Cesium chloride is an insulator. Its band gap is about 8.3 eV. Bi12O15Cl6 has a wider band gap (2.54 eV) than CsSnBrCl2 (2.42 eV). Cs2SnCl2.97Br3.03 (E_g = 3.59 eV) is a wide-gap material. What is the band gap of CsSnBr2Cl? It is 2.1 eV. CeClO is a wide-gap material whose band gap is around 3.05 eV.